The valence and conduction bands of Li₂NiSn₃S₈ are separated by 1.35 eV. The accepted value for the bandgap of ZrNiSn is 0.46 eV. Li0.062Ni0.938O is characterized by a bandgap of 3.89 eV. The bandgap of NiCo₂S₄ is 0 eV, as it is metallic. VNi₂Al is metallic, so its bandgap is 0 eV. TlNi₂Se₂ is a metal ($E_g$ = 0 eV).